| Material | Eg (eV) |
|---|---|
| Ir | 0 |
| UIr3B2 | 0 |